Experimental results

- In2S3 (I41/amd, polycrystal): Phase stability limit: Se content x in In2.67S4-xSex above which the disordered cubic alpha spinel forms in place of vacancy-ordered tetragonal beta-In2S3 (x = 0.15 is 3.75% of the S replaced by Se; the two phases already coexist at x = 0.1): value (measured) 0.15 Se atoms per In2.67S4-xSex formula unit